[experimental] GeTe2O6 (P21/c, 293 K): unit cell = 14.8 Å³ per atom
[experimental] Cu0.60In0.24Sn0.16 (P63/mmc, hexagonal eta, NiAs/Ni2In-type, 300 K): unit cell = a = 4.25 Å, c = 5.18 Å
[experimental] KFeP2O7 (P21/c): unit cell = 13.1 Å³ per atom
[experimental] Y0.85Sc0.1Ni2 (F-43m, C15 superstructure (cubic Laves, Y vacancies)): unit cell = a = 14.29 Å
[experimental] C28H30O2S2 (P-1, 293 K): unit cell = a = 5.12 Å, b = 7.87 Å, c = 15.81 Å
[experimental] NaYbNiWO6 (P21, 300 K): unit cell = 11.2 Å³ per atom
[experimental] C24H56BiI9N4 (P-1, 290 K): unit cell = 12.5 Å³ per atom
[experimental] NdInAu (P-62m): unit cell = a = 7.72 Å, c = 4.12 Å, 23.6 Å³ per atom